Values from experiment

formula & method & value [at.% Zn] \\
\hline
V (Im-3m, 1273 K): Solid solubility limit of Zn in bcc V at 1000 °C (the most Zn that dissolves at equilibrium; it rises with temperature) & experiment & 3.3 \\